## CuI (F-43m, film, zincblende)
Experimental results
ionisation energy: 5.72 eV

## SrTi0.98Nb0.02O3 (Pm-3m, (001) face)
Experimental results
ionisation energy: 7.566 eV

## CdTe (F-43m, (110) face)
Experimental results
ionisation energy: 5.8 eV

## Si (Fd-3m, (111) face)
Experimental results
ionisation energy: 5.1 eV

## InAs (F-43m, (110) face)
Experimental results
ionisation energy: 5.42 eV

## ZnO (P63mc, (10-10) face)
Experimental results
ionisation energy: 7.82 eV

## SnO2 (P42/mnm, film, tetragonal)
Experimental results
ionisation energy: 7.93 eV

## EuO (Fm-3m, rocksalt)
Experimental results
ionisation energy: 2.8 eV

## FePS3 (C2/m, (001) face)
Experimental results
ionisation energy: 5.4 eV

## BiSI (Pnma, film)
Experimental results
ionisation energy: 5.9 eV

## TiO2 (P42/mnm, (001) face)
Experimental results
ionisation energy: 7.57 eV

## C14H10 (P21/c)
Experimental results
ionisation energy: 5.7 eV

## CH3NH3SnI3 (Pm-3m, film)
Experimental results
ionisation energy: 5.39 eV

## In2O3 (Ia-3, surface, bixbyite)
Experimental results
ionisation energy: 7 eV

## Cu2O (Pn-3m, surface, (111) face, cuprite, simple cubic, 300 K)
Experimental results
ionisation energy: 5.62 eV